Bandgap
- NaInS0.5Se1.5: 2.48 eV
- NaSbTe2: 0.47 eV
- table salt: 8.7 eV
- Cs2NaY0.997Ce0.003Br6: 6.16 eV
- Pb3Nb4O13: 2.95 eV
- LaNb3O9: 3.22 eV
- NbBe2: 0 eV
- Nb3S4: 0 eV
- K3Li2Nb5O15: 3.2 eV
- La3Ga5.5Nb0.5O14: 3.95 eV